Laboratory data

## AlSb (F-43m): Al fraction x in AlxGa1-xSb at which the direct (Gamma) and indirect (L) gaps cross at low temperature; the gap is direct below it, that is, once more than 78% of the Al in AlSb is replaced by Ga
Measured results
value: 0.22 Al mole fraction